composition & method & value [K] \\
\hline
ZrO2 (P21/c, polycrystal): Start temperature on cooling (Ms) of the tetragonal-to-monoclinic martensitic transformation in ZrO2 with 1% of Zr replaced by Gd (1 mol% GdO1.5); it falls as Gd is added & experiment & 1142 \\
Mg(MnSn)6 (P6/mmm, polycrystal): Ferromagnetic Curie temperature of MgMn6Ge6, that is MgMn6Sn6 with all Sn replaced by Ge (x = 1); easy-plane ferromagnet just below it & experiment & 350 \\
Sr2RuO4 (I4/mmm): Approximate spin-glass-like freezing temperature (field-cooled and zero-field-cooled c-axis susceptibilities split below it, within the antiferromagnetic state) of Sr2RuO4 with 5% of the Ru replaced by Fe & experiment & 16 \\
FePt (P4/mmm, nanostructure): Curie temperature (ferromagnetic to paramagnetic) of chemically ordered L1_0 FePt nanoparticles & experiment & 740 \\
NbSe2 (P63/mmc, nanostructure, 1 layer): Superconducting (mean-field) transition temperature of a single (0001) layer, about 0.3 of the bulk value & experiment & 2 \\
LiFeAs (P4/nmm, powder): Temperature down to which stoichiometric LiFeAs shows no magnetic order of any kind: zero-field muon spectra are unchanged from 80 K and show only nuclear dipole fields, so no ordered Fe moment is detected (an upper limit, not an ordering temperature) & experiment & 1.5 \\
CuGeO3 (Pmma): Neel temperature (long-range antiferromagnetic order on the undimerized lattice) of CuGeO3 with 4.1% of the Cu replaced by Mg & experiment & 4.3 \\
Nb3Al (Pm-3n, polycrystal): Superconducting transition temperature of A15 Nb3Al with 90% of the Al replaced by Sn; this approximate value is the maximum of Tc across the Nb3Al-Nb3Sn solid solution & experiment & 18.4 \\
SrFe2Se2O (Pmmn, powder): Néel temperature (antiferromagnetic order) with all Se replaced by S (SrFe2S2O), against 228 K for unsubstituted SrFe2Se2O & experiment & 216 \\
NiO (R-3m, powder): Néel temperature (antiferromagnetic order) of Ni-deficient NiO with about 2.5% excess oxygen, which the authors assign to Ni vacancies. It is 15 K lower than the 525 K of their stoichiometric powder. The oxygen excess is the titration value given in a later chapter on the same samples; crystallite size also differs between the two & experiment & 510 \\
Ca3(CoO3)2 (R-3c, polycrystal): Highest magnetic transition temperature (spin-glass-like freezing) of Ca3Co1.5Ir0.5O6, with 25% of the Co replaced by Ir; further anomalies lie at 12 and 7 K (undoped Ca3Co2O6 orders at 24 K in the same work) & experiment & 30 \\
Ti2CuS4 (Fd-3m): Ferromagnetic Curie temperature of spinel CuCr1.6Ti0.4S4 (80% of the Ti in CuTi2S4 replaced by Cr) & experiment & 257 \\
YMnO3 (Pnma): Néel temperature of the transition from the paramagnet to the incommensurate sinusoidal antiferromagnet & experiment & 42 \\
EuO (Fm-3m): Ferromagnetic Curie temperature of Eu1-xBaxO with x = 0.063 of the Eu replaced by Ba (pure EuO: 69 K) & experiment & 65.2 \\
CoCO3 (R-3c): Néel temperature below which paramagnetic CoCO3 orders as a canted antiferromagnet (weak ferromagnet), with the spins of alternate Co atoms along the trigonal axis nearly antiparallel & experiment & 18.1 \\
MgB2 (P6/mmm): Lowering of the superconducting transition temperature of MgB2 when 3% of the Mg is replaced by Co (positive means lower than undoped), as quoted from Li et al. 2010 & experiment & 2 \\
SbSI (Pnma): Ferroelectric Curie temperature of SbSI0.8Cl0.2, in which Cl replaces 20% of the iodine (not sulfur); raised from 293 K in undoped SbSI & experiment & 340 \\
Co3(SnS)2 (R-3m, powder): Ferromagnetic Curie temperature with 20% of the Sn replaced by In (Co3Sn1.6In0.4S2), against 175 K undoped & experiment & 135 \\
CsP(HO2)2 (P21): Ferroelectric Curie temperature of CsH2PO4 (paraelectric P21/m to ferroelectric P21 on cooling) at a pressure of 1 bar: the unstrained reference of a hydrostatic-pressure series in which the ordering temperature falls to 123 K at 3.6 kbar & experiment & 153 \\
SiO2 (P3221): Temperature of the displacive alpha-to-beta quartz transition with 24% of the Si replaced by Ge: about 1300 +/- 50 K, raised from 846 +/- 1 K in pure quartz & experiment & 1300 \\
LaCrO3 (Pnma, powder): Néel temperature (canted G-type antiferromagnetic order of Cr) of LaCrO3-xNx with x = 0.25 N in place of O, down from 293 K at x = 0 & experiment & 280 \\
MnAlCu2 (Fm-3m, polycrystal): Freezing temperature of the cluster spin-glass-like state, which coexists with cluster ferromagnetism, in Cu2MnAl with half of the Mn replaced by Fe (melt-spun Cu2Mn0.5Fe0.5Al); approximate value & experiment & 33 \\
U(SiRu)2 (I4/mmm): Onset temperature of magnetic order, seen by muon spin relaxation, in URu2Si2 with 50% of the U replaced by Y (U0.5Y0.5Ru2Si2); the order parameter does not saturate down to 5 K & experiment & 17 \\
Ru (P63/mmc): Temperature below which magnetic order sets in, in hcp Ru with 70 at.% of the Ru replaced by Fe (115 ± 10 K; inferred from hyperfine broadening of the Mössbauer line, kind of order not stated in the abstract) & experiment & 115 \\